C10H20MgO12 (P-1, 296 K) by measurement -> unit cell a = 5.568 Å, b = 6.366 Å, c = 11.62 Å
Rb2PtI6 (Fm-3m) by measurement -> unit cell a = 11.217 Å, 39.20 Å³ per atom
Fe2N (P-31m) by measurement -> unit cell a = 4.793 Å, c = 4.417 Å, 9.76 Å³ per atom
CdPd (P4/mmm) by measurement -> unit cell a = 3.028 Å, c = 3.631 Å, 16.64 Å³ per atom
Sc0.6Nb0.4Fe2 (P63/mmc, 300 K) by measurement -> unit cell a = 4.916 Å, c = 8.035 Å
C26H12Br4FeS14 (P21/m, 298 K) by measurement -> unit cell 16.23 Å³ per atom
TlCu2O2 (Imma) by measurement -> unit cell a = 5.525 Å, b = 6.052 Å, c = 8.964 Å, 14.99 Å³ per atom
DyNiSb (F-43m, powder) by measurement -> unit cell a = 6.298 Å
Ca2CuO3 (Immm) by measurement -> unit cell a = 3.259 Å, b = 3.779 Å, c = 12.239 Å, 12.56 Å³ per atom
C2H7O3N7 (Fdd2, 293 K) by measurement -> unit cell a = 18.547 Å, b = 30.709 Å, c = 5.488 Å, 10.28 Å³ per atom
Ba0.7La0.3FeO2.90 (Pm-3m) by measurement -> unit cell a = 3.959 Å
Nb0.85CoSb (F-43m) by measurement -> unit cell a = 5.902 Å
Cu5H8C2I4N2O4 (P-1, 293 K) by measurement -> unit cell 17.05 Å³ per atom
EuFe2(As0.8P0.2)2 (I4/mmm, tetragonal ThCr2Si2 type, 300 K) by measurement -> unit cell a = 3.901 Å, c = 11.931 Å
H7N2ClO2 (P21/c, 120 K) by measurement -> unit cell 8.60 Å³ per atom
Nb2PdS5 (C2/m, ceramic, monoclinic) by measurement -> unit cell a = 12.21 Å, b = 3.27 Å, c = 15.23 Å